Reported measurements

compound	value (measured) [1e-4 A per at.% Sb]
Bi (R-3m, 295 K): Change in the hexagonal lattice constant a of Bi per atomic percent of Sb replacing Bi, at room temperature, from a linear fit starting at 4.546 A for pure Bi (negative means a shrinks)	-23.84